| Material | Eg (eV) |
|---|---|
| TmNiSb | 0.26 |
| K6Sb12O18(SbS3)2 | 2.25 |
| Cs4MnSb2Cl12 | 2.98 |
| Tb4GaSbS9 | 2.44 |
| InAs0.4Sb0.6 | 0.1 |
| palladium diantimonide | 0 |